Values from experiment

compound & method & value [GPa] \\
\hline
Ca2SnO4 (Pbam, powder, 295 K): Shrinkage of the cell volume under hydrostatic pressure, as the zero-pressure bulk modulus K0 = -V dP/dV of a third-order Vinet fit to room-temperature volumes up to 10 GPa (V0 = 181.12 Å3, K0' = 4.7) & experiment & 125 \\
Cd3As2 (I41/acd, powder, tetragonal to high-pressure monoclinic, 300 K): tetragonal I41/acd to monoclinic P21/c, onset on compression & experiment & 3.5 \\